Eg(CsCdBr₃) = 4.1 eV.

It takes 4.39 eV to lift an electron across the band gap of CuAlBr₄.

SnBr₂ is a wide-gap material with a band gap of 3.4 eV.

The conduction band of Hg₂TeBr₃ lies about 2.03 eV above its valence band.